Ba2PrCu4O8 (Cmmm) by measurement -> unit cell a = 3.9 Å, b = 27.29 Å, c = 3.88 Å, 13.8 Å³ per atom
SnH5C3I3N (Cm, 293 K) by measurement -> unit cell 19.8 Å³ per atom
TeAsI3F6 (P21/c) by measurement -> unit cell 25.0 Å³ per atom
LaCo2P2 (I4/mmm, powder, 20 K) by measurement -> unit cell c = 11 Å
CuH15C6N2Cl3O (Pna21, 93 K) by measurement -> unit cell a = 15.85 Å, b = 7.68 Å, c = 8.98 Å, 9.8 Å³ per atom
Cs2CuBr4 (Pnma, powder) by measurement -> unit cell a = 10.17 Å, b = 7.96 Å, c = 12.91 Å
CaAl2Si2H4O10 (Cmcm, 296 K) by measurement -> unit cell a = 5.85 Å, b = 8.8 Å, c = 13.13 Å, 8.9 Å³ per atom
Ca2GaFeO5 (Pnma) by measurement -> unit cell a = 5.39 Å, b = 14.69 Å, c = 5.6 Å, 12.3 Å³ per atom
TmCd3 (Cmcm) by measurement -> unit cell a = 7.1 Å, b = 10.62 Å, c = 4.79 Å, 22.6 Å³ per atom
Tm2Ge2O7 (P41212) by measurement -> unit cell a = 6.75 Å, c = 12.27 Å
CrH9Br3N3 (P-1, 293 K) by measurement -> unit cell 12.5 Å³ per atom
Na2AlNiF7 (Imma, powder) by measurement -> unit cell a = 7.07 Å, b = 10.04 Å, c = 7.31 Å